Values from experiment

composition & method & value [% inversion] \\
\hline
Al2CuO4 (Fd-3m, powder): Degree of spinel inversion (share of tetrahedral sites held by Al) in CdxCu1-xAl2O4 with half the Cu replaced by Cd (x = 0.50): 43%, up from 35% at x = 0. Cd enters only tetrahedral sites and pushes some of the remaining Cu to octahedral sites & experiment & 43 \\